For LiEuAsS3, E_g = 2.0 eV. As0.72P0.28 is a narrow-gap material with a band gap of about 0.17 eV.